For CuNbN2, Eg = 1.3 eV.

The band gap in Rb2HC3N3O3 amounts to around 4.96 eV.

The accepted value for the band gap of C2H8CdI2N4S2 is about 3.83 eV.

For SnC2(SN)2, Eg = 3.37 eV.